Experimental results

Researchers measured UGa2 (P6/mmm) and found that its Curie temperature is 125 K.